Hg2Ta2O7 possesses a forbidden gap of approximately 1.8 eV. The forbidden gap is 2.2 eV in HgO, against 1.97 eV in HgEuGeSe4. Take the forbidden gap of In1.6Ga0.4HgSe4 to be 1.69 eV.